Band gap
- Bi₄Ti₃O₁₂: 3.1 eV
- Y₂Mo₄O₁₅: 3.5 eV